According to lab measurements, NbCoGa (P63/mmc) has a unit cell of a = 4.952 Å.
In the laboratory, SeO3 (P-421c) shows a unit cell of a = 9.636 Å, c = 5.28 Å, 15.32 Å³ per atom.
In the laboratory, Cs4PbBr6 (R-3c, 293 K) shows a unit cell of a = 13.722 Å, c = 17.299 Å, 42.74 Å³ per atom.
According to lab measurements, C9H5F2 (P-1, 296 K) has a unit cell of 10.46 Å³ per atom.